InRh2U2 is a metal, with no band gap. LuRh4B4 is metallic, so its band gap is 0 eV. RhTh is a metallic conductor, and has no band gap. The conduction band of RhAsS lies 1.2 eV above its valence band. AsRh has a band gap of 0 eV. It is a metal. B4Rh4Th is a metallic conductor, and has no band gap.